TlMo6O17 is a metal, with no band gap. InTl is a metal (E_g = 0 eV). Thallium pentasulfide (Tl2S5)'s band gap is 1.5 eV. What is the band gap of Tl4SnSe4? It is 1.5 eV. Tl2TeBr6 is a semiconductor with a band gap of 2.06 eV. For TlFeSe2, E_g = 0.68 eV. The band gap of In0.75Tl0.25 is 0 eV, as it is metallic. The band gap of thallium vanadium sulfide (1.8 eV) is narrower than that of Tl2SiSe3 (2.1 eV). Thallium arsenic selenide (Tl3AsSe3) has a 1.3 eV band gap.